$E_g$(Zn4In2S7) = 2.79 eV.

For U2RhIn8, the bandgap is zero.